Band gap
- Rb₂PdC₂: 2.77 eV
- RbGaGeS₄: 3.26 eV
- RbTaN₂: 2.5 eV
- rubidium iodide (RbI): 6.1 eV
- rubidium antimonide: 1.0 eV
- rubidium molybdenyl iodate (RbMoO₃(IO₃)): 3.1 eV
- rubidium germanium chloride (RbGeCl₃): 3.9 eV
- Rb2SnBr5.5I0.5: 2.29 eV
- Rb₂LiVO₄: 3.8 eV
- RbSmGeSe₄: 2.2 eV